Hg₂Na
Gap: 0 eV

HgIn₂S₄
Gap: 2.0 eV

HgI
Gap: 2.37 eV

Hg₄K
Gap: 0 eV

HgGa₂Se₄
Gap: 1.95 eV

CsHgSbSe₃
Gap: 1.65 eV

Hg₃NbF₆
Gap: 0 eV

HoCrO₃
Gap: 3.29 eV

HoNbO₄
Gap: 4.93 eV

Ho₃GaS₆
Gap: 3.03 eV